BN (hexagonal) is an insulator whose bandgap is approximately 5.96 eV. The bandgap of lutetium dodecaboride is 0 eV, as it is metallic. Consider boron phosphide (BP), which has a bandgap of 2.0 eV. CeRu3B2 is a metallic conductor, and has no bandgap.